V2AsC has a forbidden gap of 0 eV. It is a metal.

GaV is metallic, so its forbidden gap is 0 eV.

CeV2BiO8 has a 1.69 eV forbidden gap.

For V3Sn, the forbidden gap is zero.

What is the forbidden gap of YVO3? It is 1.7 eV.

V5Ge3 has no forbidden gap: it is a metal.